SrPd3O4
Band-gap energy: 0.22 eV

AsPd5
Band-gap energy: 0 eV

PdTl2
Band-gap energy: 0 eV

CePd5Al2
Band-gap energy: 0 eV

K2PdC2
Band-gap energy: 2.55 eV

PdSi
Band-gap energy: 0 eV

PuPd3
Band-gap energy: 0 eV

LaPd2Si2
Band-gap energy: 0 eV

Pd2YSn
Band-gap energy: 0 eV

La7Pd3
Band-gap energy: 0 eV